What is the gap of ThOs3B2? It has none, as it is a metal.

For ThBe13, the gap is zero.

The gap of RhTh is 0 eV, as it is metallic.

What is the gap of Sn3Th? It has none, as it is a metal.

Ge12Pt4Th is a metallic conductor, and has no gap.

ThB is a metal, with no gap.